Sodium niobium oxide (NaNbO₃) is known to have a band gap of around 3.4 eV. Holmium(III) oxide (Ho₂O₃) has a band gap of 5.3 eV. The accepted value for the band gap of BiOBr0.375I0.625 is 1.76 eV. How wide is the band gap in ThTeO? It's 1.45 eV.